Measured properties

compound, source, heat capacity [J/(mol K)]
"YAlO3 (Pnma, 298 K)", experimental, 91.3
"NaBH4 (Fm-3m, 298 K)", experimental, 86.82
"K2CO3 (P21/c, 298.15 K)", experimental, 114.4
"Al2Ru (Fddd, ceramic, orthorhombic TiSi2 type, 300 K)", experimental, 62.01